RuTe2's band gap is around 0.25 eV.

It takes around 0.3 eV to lift an electron across the band gap of RuSb2.

The accepted value for the band gap of RuSbTe is about 0.5 eV.

It takes 1.38 eV to lift an electron across the band gap of RuS1.96.